What is the bandgap of Nb3Se5Cl7? It is around 1.49 eV.

CoNb3S6 has no bandgap: it is a metal.

The bandgap of Ag2Nb4O11 is 3.1 eV.

NbTe2 has a bandgap of 0 eV. It is a metal.

The accepted value for the bandgap of Pb3Nb4O13 is 2.95 eV.

Nb3P is a metal (Eg = 0 eV).